Another example is CaO, with a band gap of about 7.0 eV. SrCaTa2(NO2)2 has a band gap of 2.35 eV. Ca5In2Sb6 has a 0.64 eV band gap. It takes 4.1 eV to lift an electron across the band gap of CaTe. What is the band gap of CaHg5? It has none, as it is a metal. For ZnCaOS, Eg = 3.7 eV.